BaHgSnS4 possesses a band gap of around 2.77 eV.

For Hg3TaF6, the band gap is zero.

Hg3AsS4Br is a semiconductor. Its band gap is about 2.43 eV.

The band gap in Cd2Hg2Br2S2 amounts to 2.41 eV.

The conduction band of Ag6HgSiSe6 lies around 1.0 eV above its valence band.

The accepted value for the band gap of AgHgAsS3 is 1.9 eV.